Experimental results

compound, source, Sommerfeld coefficient [mJ/(mol K²)]
"LaRh3B (Pm-3m, at low temperatures, from the heat capacity, on a polycrystal)", measured, 15
"BaPd2As2 (P4/mmm, from 0.45 to 5 K, from the heat capacity, on a single crystal)", measured, 4.8
"Ga (C2/c, at a low temperature, from the heat capacity, on a sample frozen from supercooled liquid)", measured, 1.5
"LiTi2O4 (Fd-3m, from 8 to 20 K, from the heat capacity, on a polycrystal)", measured, 19
"SrFe2As2 (I4/mmm, in the distorted spin-density-wave phase, at low temperatures, from the heat capacity, on a single crystal)", measured, 6.5
"VB2 (P6/mmm, from the heat capacity, on a strongly textured, nearly single-crystalline sample)", measured, 4
"Re7B3 (P63mc, from the heat capacity, on a polycrystal)", measured, 22
"LaNiSi (I41md, from the normal-state heat capacity, on a polycrystal)", measured, 8.9
YbCuAl (P-62m), measured, 260
"Au2Pb (Pbcn, from 1.3 to 2.5 K, by heat capacity, on a single crystal)", measured, 2.2
"LaIr2Si2 (P4/nmm, from the heat capacity, on a polycrystal)", measured, 8.1
"Be13Eu (Fm-3c, roughly, below about 13 K, from the heat capacity, on a single crystal)", measured, 10